- Cr2GeC (P63/mmc, down to 2 K, by SQUID magnetometry, on a polycrystal): magnetic order (measured) none
- CoErSi2 (Cmcm, of the Er moments, by magnetic measurements, for Er): magnetic order (measured) antiferromagnetic
- BaCe2ZnS5 (I4/mcm, down to 0.073 K, by heat capacity, on a single crystal): magnetic order (measured) none
- LaMnSi2 (Cmcm, by magnetisation measurements, on a polycrystal): magnetic order (measured) ferromagnetic
- O4RhSr2 (I41/acd, at a low temperature): magnetic order (measured) none
- Ce2PdGa12 (P4/nbm, with canted moments at the lowest temperatures, down to 0.35 K, by magnetometry and specific heat, on a single crystal): magnetic order (measured) antiferromagnetic
- Ge12NdPt4 (Im-3, down to 0.48 K, by magnetic susceptibility, on a polycrystal): magnetic order (measured) antiferromagnetic
- Nd2Ir2O7 (Fd-3m, cubic pyrochlore, 2 K): magnetic order (measured) antiferromagnetic
- Ba2YRuO6 (Fm-3m, in a type I fcc pattern, by neutron diffraction, at low temperature): magnetic order (measured) antiferromagnetic
- EuRh2Si2 (I4/mmm, of the Eu moments, incommensurate, with k = (0, 0, 0.79), at low temperature, for Eu): magnetic order (measured) antiferromagnetic
- GdBi (Fm-3m, rock salt): magnetic order (measured) antiferromagnetic
- Gd(MnGe)2 (I4/mmm, with the Gd moments opposed to the Mn moments, by magnetisation and resistivity measurements): magnetic order (measured) ferrimagnetic
- NdSb (Fm-3m, powder, rock salt, 2 K): magnetic order (measured) antiferromagnetic
- LaYbO3 (Pnma, in a slightly canted G-type pattern, at 1.5 K, by neutron diffraction, on a powder): magnetic order (measured) antiferromagnetic
- TmZn (Pm-3m, by magnetisation and heat capacity, at low temperature): magnetic order (measured) ferromagnetic
- Sr2YIrO6 (P21/c, down to 0.43 K, by magnetometry and heat capacity, on single crystals): magnetic order (measured) none